Experimental results

Q: What highest zone-centre phonon has been measured for AgBi(PSe3)2 (R-3)?
A: 462 cm⁻¹.

Q: What highest zone-centre phonon has been measured for LuMnO3 (P63cm, 10 K)?
A: 692 cm⁻¹.

Task: give the experimental result for CsYbSe2 (P63/mmc, 293 K).
Answer: highest zone-centre phonon 169 cm⁻¹

Q: What highest zone-centre phonon has been measured for HoMnO3 (P63cm, hexagonal, 300 K)?
A: 685 cm⁻¹.

Task: give the experimental result for EuVO4 (I41/amd).
Answer: highest zone-centre phonon 871 cm⁻¹

Task: give the experimental result for Na2WO4 (Fd-3m, powder, cubic spinel, 300 K).
Answer: highest zone-centre phonon 925 cm⁻¹

Task: give the experimental result for Eu2Ir2O7 (Fd-3m, a Raman-active T2g mode, at room temperature, by Raman scattering, on a polycrystal).
Answer: highest zone-centre phonon 678 cm⁻¹

Q: What highest zone-centre phonon has been measured for Al(OH)3 (P21/c, powder, gibbsite)?
A: 3620 cm⁻¹.

Q: What highest zone-centre phonon has been measured for BiTeI (P3m1, nanostructure, 1 layer)?
A: 147 cm⁻¹.

Q: What highest zone-centre phonon has been measured for Sb (R-3m, monolayer, beta-phase antimonene (buckled honeycomb))?
A: 180 cm⁻¹.

Q: What highest zone-centre phonon has been measured for LuB12 (Fm-3m)?
A: 1060 cm⁻¹.

Q: What highest zone-centre phonon has been measured for SiO2 (P41212, powder)?
A: 1200 cm⁻¹.

Q: What highest zone-centre phonon has been measured for BiSBr (Pnma, film)?
A: 283 cm⁻¹.

Task: give the experimental result for B (R-3m).
Answer: highest zone-centre phonon 1180 cm⁻¹

Q: What highest zone-centre phonon has been measured for MgF2 (P42/mnm)?
A: 515 cm⁻¹.

Q: What highest zone-centre phonon has been measured for In1.06Ga0.94As2 (F-43m)?
A: 255 cm⁻¹.